Sc₆OsTe₂ is a metal, with no band gap. The accepted value for the band gap of ScV0.2P0.8O4 is 4.18 eV. ScP has a band gap of 1.1 eV. Re₂₄Sc₅ has a band gap of 0 eV. It is a metal. Going from Ba₃Sc₂Ag₂Se₂O₅ to Sc₂O₃, the band gap rises from 2.58 eV to 6.0 eV.